Experimental results

As measured, TeH4C6N2 (C2/c, 173 K) is found to have a unit cell of 12.55 Å³ per atom.
As measured, V3Si (Pm-3n, powder) is found to have a unit cell of a = 4.72 Å.
EuPtSb (Pnma, powder) was studied experimentally, and its unit cell equals a = 7.598 Å, b = 4.654 Å, c = 7.914 Å.
As measured, C8H7FN3O3 (P-1, 100 K) is found to have a unit cell of 10.21 Å³ per atom.
BaPdCl4 (Pbcn) was studied experimentally, and its unit cell equals a = 6.867 Å, b = 12.588 Å, c = 7.502 Å, 27.02 Å³ per atom.
Cu3AgN (Pm-3m, film) was studied experimentally, and its unit cell equals a = 3.98 Å.
CaGa2S4 (P21/c, 270 K) was studied experimentally, and its unit cell equals 22.55 Å³ per atom.
InBrO (Pmmn) was studied experimentally, and its unit cell equals c = 8.649 Å.
As measured, FeSn2(CN)6 (P-3, powder) is found to have a unit cell of a = 7.181 Å, c = 5.364 Å.
MoNCl3 (P-1) was studied experimentally, and its unit cell equals a = 9.14 Å, b = 7.67 Å, c = 8.15 Å.
SnSe0.994Cl0.006 (Pnma) was studied experimentally, and its unit cell equals a = 11.558 Å, b = 4.201 Å.
SrLi2SiS4 (I-42m, 296 K) was studied experimentally, and its unit cell equals c = 7.689 Å.
CeAl3Au (I4mm, 295 K) was studied experimentally, and its unit cell equals c = 10.839 Å.
Ba8U3Hg3S18 (P-6, 273 K) was studied experimentally, and its unit cell equals a = 27.175 Å, c = 4.225 Å, 28.15 Å³ per atom.
As measured, NbRh (Pmma) is found to have a unit cell of a = 4.51 Å, b = 2.813 Å, c = 4.808 Å, 15.25 Å³ per atom.
As measured, CH2N4 (P1, 293 K) is found to have a unit cell of a = 3.725 Å, b = 4.773 Å, c = 4.936 Å.
As measured, LaClO (P4/nmm, powder) is found to have a unit cell of a = 4.107 Å, c = 6.865 Å.
LaRhC2 (P41, powder, tetragonal CeRhC2-type) was studied experimentally, and its unit cell equals a = 3.97 Å, c = 15.331 Å.
As measured, CaPb3 (Pm-3m) is found to have a unit cell of a = 4.891 Å, 29.25 Å³ per atom.
As measured, RbV3Cd3O11 (P21/c) is found to have a unit cell of 14.22 Å³ per atom.
CeCu2Si2 (I4/mmm, powder) was studied experimentally, and its unit cell equals a = 4.1 Å, c = 9.91 Å.
As measured, ZrSb2 (Pnnm) is found to have a unit cell of a = 9.967 Å, b = 14.968 Å, c = 3.881 Å, 24.13 Å³ per atom.
As measured, TiPH9C2N2O5 (P21/c, 150 K) is found to have a unit cell of 8.30 Å³ per atom.
As measured, Co3TeO6 (R3, powder, 300 K) is found to have a unit cell of a = 5.187 Å, c = 13.802 Å.
As measured, BaEr2Te4 (Pnma, 153 K) is found to have a unit cell of a = 13.599 Å, b = 4.418 Å, c = 16.049 Å.
As measured, NbSe2 (R3m) is found to have a unit cell of a = 3.45 Å, c = 18.88 Å, 21.62 Å³ per atom.
Pb0.94Sr0.06Zr0.52Ti0.48O3 (P4mm, tetragonal perovskite, 300 K) was studied experimentally, and its unit cell equals a = 4.041 Å, c = 4.129 Å.
NaTiCuS3 (Pnma) was studied experimentally, and its unit cell equals a = 12.738 Å, b = 3.554 Å, c = 9.539 Å.
GdN (Fm-3m) was studied experimentally, and its unit cell equals a = 4.999 Å, 15.62 Å³ per atom.
As measured, GdBi2ClO4 (P4/mmm) is found to have a unit cell of a = 3.876 Å, c = 8.922 Å, 16.75 Å³ per atom.
RbV3O8 (P21/m) was studied experimentally, and its unit cell equals a = 4.986 Å.
Y2In (Pnma, powder, 200 K) was studied experimentally, and its unit cell equals a = 6.749 Å, b = 5.143 Å, c = 9.738 Å.